Another example is V3O5, with an energy gap of approximately 0.62 eV. It takes 1.75 eV to lift an electron across the energy gap of Mn2V2O7. Another example is Bi0.5Y0.5VO4, with an energy gap of approximately 2.7 eV. VH0.5 has an energy gap of 0 eV. It is a metal. VRu is a metal, with no energy gap. For KV3O8, the energy gap is 1.91 eV. V6O13 is a narrow-gap material whose energy gap is around 0.12 eV. Another example is DyV2BiO8, with an energy gap of around 2.66 eV. The energy gap is 3.1 eV in LiVO3, against 0.65 eV in VO2.